Measurements on BaMn2O3 (Immm, roughly, at 3 K, by neutron diffraction, on a powder, for Mn) yield an ordered moment of 4.7 μB.
By experiment, one obtains for LuMnO3 (P63cm, powder, for Mn, 10 K) an ordered moment of 3.3 μB.
By experiment, one obtains for PuPd3 (Pm-3m, for Pu) an ordered moment of 0.8 μB.
By experiment, one obtains for LiFePO4 (Pnma, olivine, for Fe, 10 K) an ordered moment of 3.93 μB.